composition & method & formation enthalpy [kJ/mol] \\
\hline
CuAu (Fm-3m) & experiment & -11.42 \\
K2O (Fm-3m, 298 K) & experiment & -363.3 \\